The band gap in Pu₃S₄ amounts to 0.5 eV.

For PuS, the band gap is 0.24 eV.

PuBe₁₃ is a metallic conductor, and has no band gap.

What is the band gap of GaPt? It has none, as it is a metal.

What is the band gap of BaPtSi₃? It has none, as it is a metal.

AlPt is a metal, with no band gap.